It takes 2.25 eV to lift an electron across the band gap of Hg3S2I2.

What is the band gap of Ag0.65Bi0.45I2? It is 1.5 eV.

AgI (wurtzite) has a band gap of approximately 3.0 eV.

Take the band gap of BiI3 to be 1.7 eV.

AgBiI4 exhibits a band gap of 1.72 eV.

The accepted value for the band gap of Hg3Te2I2 is about 1.93 eV.

The conduction band of BiOBr0.375I0.625 lies 1.76 eV above its valence band.

The band gap in Cs2NaScI6 amounts to 3.1 eV.

Li6PS5I is characterized by a band gap of 3.91 eV.

It takes approximately 2.0 eV to lift an electron across the band gap of BiOBr0.875I0.125.